For Ba2LaBiO6, $E_g$ = 1.6 eV. For DyMn2O5, the band gap is about 1.78 eV. For Sr2GaSbO6, $E_g$ = 3.83 eV. With a band gap of approximately 5.1 eV, LiNiPO4 is an insulator.